It takes approximately 2.5 eV to lift an electron across the bandgap of Li₂ZnGeSe₄.

The bandgap of LiPd₂Ge is 0 eV, as it is metallic.

Li₂ZnSnSe₄ ($E_g$ = 2.0 eV) is a semiconductor.

$E_g$(lithium orthothiostannate (Li₄SnS₄)) = 3.54 eV.

LiSi₂N₃ is known to have a bandgap of around 6.4 eV.

The accepted value for the bandgap of Li₂SnTeO₆ is around 4.0 eV.